Sr₂MnGe₂OS₆ ($E_g$ = 3.2 eV) is a wide-gap material. Mn₃SnC has no forbidden gap: it is a metal.